| Compound | Eg (eV) |
|---|---|
| indium borate | 5.3 |
| CeIn2Ni9 | 0 |
| BaIn2O4 | 2.8 |
| Ba2GdInSe5 | 2.24 |
| Ba3ScInO5Cu2S2 | 2.41 |
| hexaindium heptasulfide (In6S7) | 0.64 |